Experimental results

## Mn3Ga (P63/mmc, film, 40 nm, (0001) face, 300 K): Net spontaneous (weak ferromagnetic) moment per Mn, not the sublattice moment, of a 40 nm (0001) film of antiferromagnetic hexagonal Mn3Ga at 300 K, field along c; several times the few thousandths of a muB per Mn expected for bulk. One thickness only; the authors suggest disorder and strain as causes
Experimental results
value: 0.016 muB/Mn

## Mn3Ge (P63/mmc, film, 44 nm): Average net saturation magnetization per Mn atom (±0.06) of Mn3Ge grown in the cubic L12 (Pm-3m) structure instead of hexagonal P63/mmc; Mn-rich Mn3.2Ge epitaxial film, a frustrated ferromagnet (the hexagonal phase is an antiferromagnet with only about 0.007 muB/Mn net)
Experimental results
value: 0.98 muB/Mn